Y₂PdGe₃ is a metal, with no band gap. Pb₃Y is a metal, with no band gap. Y₂I₂C₂ is a metal (Eg = 0 eV). Y₂C₂Cl₂ is a metallic conductor, and has no band gap. The band gap in Cs2NaY0.997Ce0.003Br6 amounts to 6.16 eV. Take the band gap of YCrB₄ to be 0.2 eV.